Going from ZnSe0.91Te0.09 to Sr2ZnMoO6, the bandgap rises from 2.42 eV to 2.7 eV.

Sr(ZnN)2 is characterized by a bandgap of about 1.6 eV.

The bandgap of ZnCdSe2 is about 2.1 eV.

With a bandgap of around 2.45 eV, CaMgZnN2 is a semiconductor.

LiZnPS4 is a wide-gap material with a bandgap of 3.38 eV.

Cu2ZnSnS0.92Se3.08 (Eg = 1.19 eV) is a semiconductor.

Another example is BiZn2VO6, with a bandgap of approximately 2.4 eV.

How wide is the bandgap in Zn0.05Cd0.95S? It's 2.48 eV.

For Be0.6Zn0.4O, the bandgap is around 5.01 eV.